formula & method & ordered moment [μB] \\
\hline
YFe11Mo (I4/mmm, for Fe, 6 K) & experiment & 2 \\